The forbidden gap in SrCd2P2 amounts to approximately 1.29 eV. Take the forbidden gap of Ga0.2In0.8P to be 1.54 eV. The valence and conduction bands of Ag1.5Cu1.5PS4 are separated by 2.37 eV. $E_g$(ZnSiP2) = 2.1 eV. $E_g$(Co(SiP)3) = 1.46 eV. BaRh2P2 is metallic, so its forbidden gap is 0 eV.